The gap is 3.37 eV in SnC₂(SN)₂, against 1.8 eV in Tl₃SbS₃.